| Crystal | Energy gap (eV) |
|---|---|
| La₃Sb₄Au₃ | 0.15 |
| FeNiSb₆ | 0.16 |
| KSnSb | 0.54 |
| NaSb₃F₁₀ | 5.0 |